The conduction band of LiNb0.3Ta0.7O3 lies 4.09 eV above its valence band.

NbBe12 is a metal, with no band gap.

Eg(PbFe0.5Nb0.5O3) = 2.67 eV.

CuNbN2 has a 1.3 eV band gap.

How wide is the band gap in Rb7NbAs4? It's around 1.8 eV.

What is the band gap of niobium metal (Nb)? It has none, as it is a metal.

Another example is copper(II) niobate (CuNb2O6), with a band gap of about 1.9 eV.

The band gap of Os2Nb is 0 eV, as it is metallic.

Nb3Bi is metallic, so its band gap is 0 eV.

What is the band gap of Zr0.25Nb0.75? It has none, as it is a metal.